The band gap in Cs₂TeI₆ amounts to 1.5 eV.

What is the band gap of PbTe0.6Se0.35S0.05? It is about 0.31 eV.

Another example is Ba₃GeTeS₄, with a band gap of 2.5 eV.

Cu₂Te and EuTe have band gaps of 1.04 and 2.0 eV, respectively.

Cs₂Te is known to have a band gap of about 3.3 eV.